metallic uranium (U)
Gap: 0 eV

UPd2Sn
Gap: 0 eV

URu4B4
Gap: 0 eV

uranium dibismuthide
Gap: 0 eV

UPtGa5
Gap: 0 eV

triuranium silicide (U3Si)
Gap: 0 eV

uranium diboride (UB2)
Gap: 0 eV

U6Ni
Gap: 0 eV

URuAl
Gap: 0 eV

lanthanum vanadate
Gap: 3.5 eV